For Ga1.04In0.96P2, $E_g$ = 1.9 eV. UIn3 is a metallic conductor, and has no band gap.